Table 4. Bandgap of some solids
Material	Eg (eV)
UN	0
UIn3	0
Ru2UZn20	0
U3Ni3Sn4	0
Pt2SnU2	0
UPtGa	0
UCo2Ge2	0
UB2C	0
UIrGa	0
UCo2	0